Sr2SnS3F2
Band gap: 3.06 eV

Nb6Sn5
Band gap: 0 eV

YbCdSn
Band gap: 0 eV

U2SnRh2
Band gap: 0 eV

tin(II) iodide
Band gap: 2.4 eV

Ba8Sn4S15
Band gap: 2.31 eV

AlSnBO4
Band gap: 3.73 eV

Cs2Sn0.25Ti0.75Br6
Band gap: 1.81 eV

tin(II) oxide (SnO)
Band gap: 0.7 eV

HgSn
Band gap: 0 eV